The accepted value for the gap of Cs₂HfCl₆ is 5.6 eV. The accepted value for the gap of CsSnCl2.7Br0.3 is approximately 2.71 eV. Cs₂PtI₆ has a gap of 1.3 eV. Cs₂SnCl₆'s gap is about 3.9 eV. CsZnDyTe₃ exhibits a gap of approximately 2.12 eV. Cs3(Sb0.43Bi0.57)2Br9 is known to have a gap of around 2.11 eV.